| formula | Young's modulus [GPa], experimental |
|---|---|
| Ti0.45Nb0.55C (Fm-3m) | 500 |